The forbidden gap is 1.55 eV for Cd0.9432Zn0.0568Te, 2.05 eV for SrCdSnS4, 1.57 eV for Cd0.9Zn0.1Te, 2.02 eV for CdP2, 1.93 eV for K2Cd2Te3, 2.67 eV for CdGa2S2Se2, 1.46 eV for BaCd2P2, 1.51 eV for CdIn2Se4 (α), 2.75 eV for Cd4SiS6 and 1.05 eV for Cd4HgTe5.